Table 5. Band gap of some solids
Material	E_g (eV)
Tb4GaSbS9	2.44
Sn2SbS2I3	1.5
SiSbTe3	0.6
DyNiSb	0.13